GaZr₂ is a metal, with no band gap. The valence and conduction bands of MgGa₂Se₄ (I-4) are separated by around 2.96 eV. For CuGa0.95In0.05S2, $E_g$ = 2.41 eV. With a band gap of around 0.58 eV, In0.7Ga0.3As is a semiconductor. Zn0.5Mg0.5Ga2O4 is a wide-gap material whose band gap is about 4.75 eV. SrGa₂Te₄ has a band gap of about 0.93 eV. GaAs0.5Sb0.5 possesses a band gap of 0.81 eV. For Rh₂Ga₉, the band gap is zero. The band gap in silver selenogallate (AgGaSe₂) amounts to about 1.8 eV. La₃GaS₅O is a semiconductor. Its band gap is 2.3 eV.